- Ca0.5Pr0.5MnO3 (Pnma): unit cell (experimental) a = 5.404 Å, c = 5.395 Å
- Dy2Tl (P63/mmc): unit cell (experimental) a = 5.301 Å, c = 6.652 Å